RuS1.90 is a semiconductor whose band gap is around 1.25 eV.

The band gap in dilanthanum trisulfide (La2S3) amounts to 2.8 eV.

Tl2SnS3 is known to have a band gap of approximately 1.44 eV.

SnMo6S8 has a band gap of 0 eV. It is a metal.